The conduction band of LiAlSe2 lies 3.6 eV above its valence band. Li0.95Zn0.05Ge1.95Ga0.05N3 and LiNb0.25Ta0.75O3 have band gaps of 3.81 and 4.18 eV, respectively. Another example is Li2O2, with a band gap of around 3.0 eV. The band gap of LiEuPSe4 (2.0 eV) is narrower than that of Cs2LiVO4 (3.7 eV). The conduction band of LiCoPO4 lies 4.6 eV above its valence band. Consider Li0.02Mg0.99Zr0.99N2, which has a band gap of approximately 2.0 eV. Consider Li0.5Ag0.5GaSe2, which has a band gap of 2.2 eV. LiGe2N3 is a wide-gap material with a band gap of 4.16 eV.